| Material | Forbidden gap (eV) |
|---|---|
| NbS2Cl2 | 1.89 |
| thallium antimony disulfide (TlSbS2) | 1.56 |
| Hg3Bi2S2Cl8 | 3.26 |
| CuIn5S8 | 1.3 |